KFe(SO4)2 (C2/m, at 295 K, by Mössbauer spectroscopy, for Fe) was studied experimentally, and its quadrupole splitting equals 0.31 mm/s.